samarium dititanate
Bandgap: 3.5 eV

samarium sesquitelluride (Sm2Te3)
Bandgap: 0.7 eV

SmMo6Se8
Bandgap: 0 eV

SmSF
Bandgap: 2.53 eV

SmPt3Si
Bandgap: 0 eV

samarium tantalate
Bandgap: 3.68 eV